Table 3. Gap of some solids
Material	E_g (eV)
bismuth titanium niobate (Bi3TiNbO9)	3.1
Ti3Bi	0
cesium titanium iodide (Cs2TiI6)	1.02
Gd2TiZnO6	3.8
thallium indium telluride	0.86
UTl3	0